Ba2Cd(BO2)6
Band-gap energy: 4.59 eV

YbAlB4
Band-gap energy: 0 eV

Ga0.997B0.003Se
Band-gap energy: 1.96 eV

boron subphosphide
Band-gap energy: 3.3 eV

Pd3B
Band-gap energy: 0 eV

calcium hexaboride (CaB6)
Band-gap energy: 1.0 eV

tricobalt boride
Band-gap energy: 0 eV

iron tetraboride
Band-gap energy: 0 eV

Ba5(BO3)3F
Band-gap energy: 5.3 eV

holmium hexaboride
Band-gap energy: 0 eV